The conduction band of TmTe lies 0.3 eV above its valence band.

The valence and conduction bands of Tm2O3 are separated by about 5.4 eV.

Take the energy gap of TmNiSb to be 0.26 eV.

CdTm2S4 is known to have an energy gap of about 2.4 eV.

Tl4PbI6 is characterized by an energy gap of around 2.35 eV.

With an energy gap of around 0.88 eV, Tl2InGaTe4 is a semiconductor.